Sr₃Ti₂O₅F₄'s gap is approximately 3.51 eV.

Mg0.27Zn0.73O exhibits a gap of about 3.92 eV.

The conduction band of Ba₂Cd(BO₂)₆ lies around 4.59 eV above its valence band.

For LaLuO₃, the gap is 5.6 eV.

BaZr0.92Fe0.08O3 is a wide-gap material. Its gap is 3.2 eV.

It takes 5.35 eV to lift an electron across the gap of LaOBr.

For La₂CaB₁₀O₁₉, E_g = 8.3 eV.

With a gap of 5.72 eV, DyOCl is an insulator.

CsMg0.25W1.75O6 exhibits a gap of around 3.5 eV.

It takes approximately 3.4 eV to lift an electron across the gap of NaNbO₃.